Measured properties

composition & method & unit cell \\
\hline
LiNi2P2 (I4/mmm) & experiment & a = 3.764 Å, c = 9.202 Å, 13.04 Å³ per atom \\
MnCO3 (R-3c, powder, calcite structure, 300 K) & experiment & a = 4.776 Å, c = 15.69 Å \\